| Material | Forbidden gap (eV) |
|---|---|
| Ti0.95Zr0.05O2 | 2.81 |
| LaAlO₃ | 5.6 |
| Bi₂TeO₅ | 3.21 |
| CaRuO₃ | 0 |